formula	refractive index (experimental)
BaSiO3 (P212121, powder, at 656 nm, least principal value)	1.669
K2ZnS2O14H12 (P21/c, powder, at 589 nm, greatest principal value)	1.496
Al0.279Ga0.721N (P63mc, at 750 nm, along c)	2.283
K0.94Ca0.02Na0.01Cu2.03Zn0.02Fe0.01S2.05O10H2.59 (C2/m, at 589 nm, least principal value)	1.63
SrCl2H12O6 (P321, powder, at 589 nm, in the basal plane)	1.536
Al2GaN3 (P63mc, at 632.8 nm, along c)	2.211
NaAlAsO4F (C2/c, at 589 nm, middle principal value)	1.636
TaCu3S4 (P-43m, film, at 477 nm)	2.45
NaNO2 (Imm2, along a)	1.3455
NH4VO3 (Pbcm, powder, at 589 nm, least principal value)	1.828
FeH2SO5 (C2/c, at 589 nm, greatest principal value)	1.663
ZnS (F-43m, at 2000 nm)	2.2653
BiFeO3 (R3c, film, 47 nm, at 800 nm, rhombohedral 3m perovskite, in the basal plane)	2.836
GaPO4 (P3121, in the basal plane)	1.599
AlPO4 (P3221, at 589 nm, along c)	1.532
ThO2 (Fm-3m, at 589.3 nm)	2.105
CuH4Pb2(ClO2)2 (P4mm, at 589 nm, along c)	1.85
ScAlMgO4 (R-3m, at 900 nm, YbFe2O4 type, along c)	1.7573
Tl3AsS4 (Pnma, at 632.8 nm, greatest principal value)	2.829
Zn4Si2O10H4 (Imm2, powder, at 589 nm, greatest principal value)	1.63
Pb0.33Cd0.541Sr0.129F2 (Fm-3m, at 632.8 nm, 293 K)	1.6403
CaWO4 (I41/a, at 2500 nm, in the basal plane)	1.872
Pb0.552Cd0.273Sr0.175F2 (Fm-3m, at 632.8 nm, 293 K)	1.6792
TeO2 (Pbca, at 671 nm, middle principal value)	2.18
Cu2HgI4 (I-42m, film, at 1064 nm)	2.168
K3CrO8 (I-42m, powder, at 589 nm, along c)	1.73
CaSiO3 (C2/c, at 656 nm, least principal value)	1.607
KI (Fm-3m, powder, at 589 nm)	1.668
CaH2CClO3 (C2/m, at 589 nm, least principal value)	1.565
BeAlSiO5H (P21/c, at 589 nm, greatest principal value)	1.672
Ca0.35Sr0.33Ba0.32F2 (Fm-3m, at 1539 nm)	1.4451
N2H12CuBr4O2 (P42/mnm, powder, at 589 nm, in the basal plane)	1.77